| Compound | $E_g$ (eV) |
|---|---|
| Zn0.4Mg0.6WO4 | 4.76 |
| ZrW₂O₈ | 4.0 |
| WO₂Cl₂ | 2.8 |
| KGd(WO₄)₂ | 4.3 |